Laboratory data

When NaGa4Au2 (Pnma, 293 K) is measured, the unit cell is a = 16.73 Å, b = 4.33 Å, c = 7.36 Å, 19.1 Å³ per atom.
When ZnNi (P4/mmm) is measured, the unit cell is a = 2.75 Å, c = 3.21 Å, 12.2 Å³ per atom.
Researchers measured Pb0.05Sn0.95S0.81 (Pnma, film) and found that its unit cell is a = 11.23 Å, b = 4.01 Å, c = 4.29 Å.
When CaTiSiO5 (P21/c, 298 K) is measured, the unit cell is 11.6 Å³ per atom.
Researchers measured NdAgAs2 (Pnma, powder) and found that its unit cell is a = 20.99 Å.
When Ba2CaWO6 (I4/m) is measured, the unit cell is a = 5.94 Å, c = 8.4 Å, 14.8 Å³ per atom.
Researchers measured AgCl (Fm-3m) and found that its unit cell is a = 5.55 Å.
When TiAlPt (P63/mmc) is measured, the unit cell is a = 4.39 Å, c = 5.48 Å.
When K2CuF4 (I41/acd) is measured, the unit cell is a = 5.86 Å, c = 25.42 Å, 15.6 Å³ per atom.
When Sr2Co0.75Fe0.25Te0.90O6 (C2/m, 295 K) is measured, the unit cell is b = 5.61 Å.
When CsTbF5 (Cmce, 293 K) is measured, the unit cell is a = 14.07 Å, b = 8.16 Å, c = 8.16 Å, 16.7 Å³ per atom.
Researchers measured Ca3.23Sm0.77Bi3 (I-43d, cubic anti-Th3P4, 200 K) and found that its unit cell is a = 9.59 Å.